The valence and conduction bands of Cs2InAgBr6 are separated by 2.36 eV. AgAlSnSe4 exhibits a band gap of 1.85 eV. Consider pentasilver orthoperiodate, which has a band gap of 1.4 eV. KAgTeS3 has a band gap of 2.4 eV.